Consider Pr2TeO6, which has a band gap of approximately 3.7 eV. Take the band gap of CsCdInTe3 to be 1.78 eV. Cs2TeI6 exhibits a band gap of about 1.5 eV. GaTe is characterized by a band gap of 1.66 eV.